Experimental results

| composition | unit cell, measured |
|---|---|
| Ba2CoAg2(SeO)2 (I4/mmm, powder, 298 K) | a = 4.21 Å |
| CeNiC2 (Amm2, orthorhombic Amm2, 293 K) | a = 3.87 Å, b = 4.55 Å, c = 6.16 Å |
| Ba(NiAs)2 (I4/mmm) | a = 4.14 Å |
| TbAl3 (R-3m) | a = 6.09 Å, c = 35.96 Å |
| USnTe (P4/nmm) | a = 4.26 Å, c = 9.13 Å, 27.6 Å³ per atom |
| Ta3Sb (Pm-3n, powder, 295 K) | a = 5.27 Å |
| H7C3SN3O3 (P21/c, 298 K) | 10.4 Å³ per atom |
| NaZr2FeF11 (C2/m, 293 K) | 14.2 Å³ per atom |
| Rb2TiCu2S4 (P42/mcm, 153 K) | a = 5.6 Å, c = 13.15 Å, 23.0 Å³ per atom |
| BH4C6O2F3 (P-1, 100 K) | 10.6 Å³ per atom |
| KOs2O6 (Fd-3m) | a = 10.11 Å |
| Na3RhCl6 (P-31c, powder) | a = 6.81 Å, c = 11.92 Å |
| Na2ZnSiO4 (Pc) | b = 5.44 Å |
| C11H6S2 (P-1, 93 K) | 10.9 Å³ per atom |
| Sm2Zr2O7 (Fd-3m, powder) | a = 10.58 Å |
| Cs2ReCl6 (Fm-3m) | a = 10.26 Å, 30.0 Å³ per atom |